Bi₂FeCrO₆ is a semiconductor with a bandgap of approximately 1.5 eV.

PbCrO₄ is characterized by a bandgap of 2.3 eV.

LiCoPO₄ has a bandgap of approximately 4.6 eV.

Co₂CrAl is a metallic conductor, and has no bandgap.

CoTeO₄ (Eg = 2.42 eV) is a semiconductor.

Co₉S₈ is a metallic conductor, and has no bandgap.

CeCo₉Si₄ is a metal, with no bandgap.

TbCo₉Si₄ is a metallic conductor, and has no bandgap.

Another example is Sr₂Co(BO₃)₂, with a bandgap of approximately 3.5 eV.

TiCo is a metallic conductor, and has no bandgap.